The band gap is 4.2 eV for Ba2ScSbO6, 3.24 eV for bismuth tetratitanate, 1.88 eV for Gd2Ti2S2O5, 3.34 eV for Pb2TiOF(SeO3)2Cl, 3.45 eV for YSeBO2 and 3.4 eV for Sb4Cl2O5.